Bandgap
- Pb0.4Ca0.3Sr0.3MoO4: 3.4 eV
- SrEr2S4: 3.54 eV
- SrHfO3: 6.1 eV
- Sr2NiTeO6: 3.71 eV